For Bi2Ga4O9, the forbidden gap is 2.75 eV.

The forbidden gap of CuBiSeCl2 is 1.33 eV.

For Ba2TbBiO6, Eg = 0.92 eV.

What is the forbidden gap of CsBi2? It has none, as it is a metal.